Band gap
- BiOBr0.625I0.375: 1.84 eV
- lead bismuth oxybromide: 2.47 eV
- Bi2Fe4O9: 2.1 eV
- Pb7Bi4Se13: 0.29 eV
- CuBiSCl2: 1.44 eV
- Bi2ZnOB2O6: 3.03 eV
- CaPd2Bi2: 0 eV
- Bi12O15Cl6: 2.54 eV
- BiLi: 0 eV
- Bi2O2(BO2(OH)): 2.85 eV